How wide is the band gap in Rb₆Ta₄S₂₅? It's about 2.35 eV.

It takes around 0.95 eV to lift an electron across the band gap of RbCuZrSe₃.